The bandgap is 2.27 eV in bismuth zirconate, against 0.22 eV in bismuth monobromide.

Take the bandgap of Bi12TiO20 to be 3.1 eV.

For Ni3Bi2S2, the bandgap is zero.